CeMgZn2 is a metallic conductor, and has no energy gap.

The accepted value for the energy gap of Mg2Ge0.2Si0.8 is approximately 0.79 eV.